Measured properties

By experiment, one obtains for Ce2Zn6Ge3 (P-62m) a unit cell of a = 7.677 Å, c = 4.116 Å, 19.10 Å³ per atom.
Measurements on Fe2SiO4 (Pnma, powder, 300 K) yield a unit cell of c = 4.821 Å.
By experiment, one obtains for SiNi2P4O14 (C2/c, 295 K) a unit cell of 11.64 Å³ per atom.
Measurements on CaMnGe (P4/nmm) yield a unit cell of a = 4.23 Å, c = 7.27 Å, 21.68 Å³ per atom.
By experiment, one obtains for BaNdFe2O5 (P4/mmm) a unit cell of a = 3.972 Å, c = 7.668 Å, 13.44 Å³ per atom.
By experiment, one obtains for NaS2NO4F2 (P21/c, 113 K) a unit cell of 14.21 Å³ per atom.
Measurements on PbF2 (Fm-3m) yield a unit cell of a = 5.94 Å.
By experiment, one obtains for Ni0.95Sn0.05 (Fm-3m) a unit cell of a = 3.567 Å.
By experiment, one obtains for H11C5SN3 (P21/c, 213 K) a unit cell of 9.18 Å³ per atom.
Measurements on C2H3O2N3 (P21/c, 173 K) yield a unit cell of 9.43 Å³ per atom.
By experiment, one obtains for Ba4PrMn3O12 (R-3m) a unit cell of a = 5.794 Å, c = 28.572 Å, 13.85 Å³ per atom.
By experiment, one obtains for PtS (P42/mmc, powder) a unit cell of a = 3.47 Å, c = 6.11 Å.